| composition | work function [eV], measured |
|---|---|
| Au (Fm-3m, (110) face) | 5.16 |
| BaCu (P63/mmc) | 2.5 |
| Ba (Im-3m, film) | 2.52 |
| Os (P63/mmc) | 4.84 |
| Ir (Fm-3m, (321) face) | 5.4 |
| CuSCN (P63mc, film, beta-CuSCN) | 4.98 |
| NaFeAs (P4/nmm, on the (001) face, by laser photoemission, on a cleaved crystal) | 2.45 |
| SnO2 (P42/mnm, surface, (101) face, rutile) | 5.7 |
| SrRuO3 (Pnma, film, 9.4 nm, (001) face) | 4.85 |
| Ag (Fm-3m, surface, (111) face, fcc) | 4.48 |
| Ag (Fm-3m, surface, (111) face, fcc, 300 K) | 4.6 |
| TiO2 (P42/mnm, (110) face) | 5.5 |
| Na (Im-3m, film, 81.5 nm, 80 K) | 2.43 |
| V2O5 (Pmmn, surface, (001) face, orthorhombic layered) | 6.7 |
| K (Im-3m) | 2.3 |
| AlInP2 (F-43m, (001) face) | 4.18 |
| K (Im-3m, film, 293 K) | 2.31 |
| Ni (Fm-3m, surface, (111) face, fcc) | 5.36 |
| K (Im-3m, film, 31.5 nm, 80 K) | 2.53 |
| Al (Fm-3m, (110) face) | 4.12 |
| MoS2 (P63/mmc, few layer, 3 layers, 2H trilayer, 300 K) | 4.59 |
| Na (Im-3m, film, 15.4 nm, 80 K) | 2.45 |
| Ca2N (R-3m) | 2.6 |
| Sc (P63/mmc) | 3.5 |
| Au (Fm-3m, surface, (111) face, fcc, 30 K) | 5.503 |
| Dy (P63/mmc, film) | 3.2 |
| Pd (Fm-3m, (110) face) | 5.2 |
| Bi2Te2Se (R-3m, surface, (001) face, tetradymite, 300 K) | 4.95 |
| K (Im-3m) | 2.29 |
| Sn (I41/amd, film, 300 K) | 4.31 |
| Ir (Fm-3m, (111) face) | 5.55 |
| W (Im-3m, surface, (100) face, bcc) | 4.63 |